Reported measurements

TiN (Fm-3m, powder): Mode Grüneisen parameter (-dln(frequency)/dln(volume)) of the longitudinal acoustic (LA) Raman band of rock-salt TiN, compressed in a diamond anvil cell up to about 60 GPa (volume compression, not uniaxial [001] stress). Positive means the band stiffens on compression. Uncertainty 0.15 by measurement -> value 0.54 dimensionless
MgGeO3 (R-3, powder): Pressure derivative of the bulk modulus, K' = dK/dP, of ilmenite-type MgGeO3 (positive: stiffens under pressure), as measured by Ashida et al. 1985 by measurement -> value 3.6 dimensionless
Lu2Si2O7 (C2/m, powder): EPR g factor of the paramagnetic O- centre (a hole trapped on an oxygen next to Ca2+ on a Lu site) formed by X-ray irradiation at room temperature in Lu2Si2O7 with nominally 0.5% of Lu replaced by Ca and 0.2% by Ce by measurement -> value 2.011 dimensionless
V (Im-3m, powder): Pressure derivative of vanadium's bulk modulus at zero pressure, dK/dP (positive means stiffer under compression; uncertainty 1.23), from a Vinet fit with K0 = 179(8) GPa to room-temperature volumes under quasi-hydrostatic compression in neon by measurement -> value 3.11 dimensionless
CaAl2O4 (Pnma, 295 K): Average mode Grüneisen parameter, -dln(frequency)/dln(volume), of 26 Raman modes, derived from their frequency shifts under pressure (0-37 GPa, room temperature); positive means the modes stiffen on compression by measurement -> value 1.44 dimensionless
InAs (F-43m): Mode Grüneisen parameter -dln(frequency)/dln(volume) of the zone-centre TO phonon of zinc-blende InAs under hydrostatic pressure; positive means the mode stiffens under compression by measurement -> value 1.2 dimensionless
TiN (Fm-3m, powder): Mode Grüneisen parameter (-dln(frequency)/dln(volume)) of the transverse acoustic (TA) Raman band of rock-salt TiN, compressed in a diamond anvil cell up to about 60 GPa (volume compression, not uniaxial [001] stress). Positive means the band stiffens on compression. Uncertainty 0.17 by measurement -> value 1.66 dimensionless